Reported measurements

compound & method & melting point [K] \\
\hline
Se (P21/c) & experiment & 413 \\
Cu2SiS3 (Cmc21) & experiment & 1198 \\
MnSi (P213) & experiment & 1549 \\
ErAu (Pm-3m) & experiment & 1983 \\
Cu2Sc (I4/mmm) & experiment & 1263 \\
MgCr2O4 (Fd-3m) & experiment & 2623 \\
TlF (P4/nmm) & experiment & 600 \\
FeSi (P213) & experiment & 1683 \\
RbBr (Fm-3m) & experiment & 955.1 \\
Ag (Fm-3m) & experiment & 1235 \\
SrSi2 (P4132, polycrystal) & experiment & 1395 \\
TiSi2 (Fddd) & experiment & 1753 \\
C6H8O4 (P-1) & experiment & 376 \\
Sm26Ru8In9 (P4/mbm, polycrystal) & experiment & 1096 \\
Gd2S3 (I-43d, polycrystal) & experiment & 2067 \\
CH3Cl (Cmc21) & experiment & 175.5 \\
PbF2 (Fm-3m) & experiment & 1098 \\
SiI4 (Pa-3) & experiment & 393.6 \\
SO3 (Pna21) & experiment & 290 \\
Cs3CeCl6 (Fm-3m) & experiment & 1078 \\
NaBO2 (R-3c) & experiment & 1239 \\
Al2S3 (R-3c) & experiment & 1346 \\
NiPtSi (P-62m) & experiment & 1348 \\
K2CO3 (P63/mmc) & experiment & 1174 \\